RbHfCuS3 is a semiconductor whose bandgap is 1.7 eV.

Rb2Ba(MoO4)2 has a bandgap of around 4.4 eV.

RbWTaO6 has a bandgap of 3.8 eV.

Rb4CuSb2Cl12 has a 0.9 eV bandgap.